The band gap in Cs3Sb0.26Bi1.74Cl9 amounts to 2.95 eV.

CsTaGeS₅ possesses a band gap of around 1.99 eV.

Cs₂AgSbBr₆ is known to have a band gap of 1.64 eV.

The accepted value for the band gap of CsZnYSe₃ is 2.41 eV.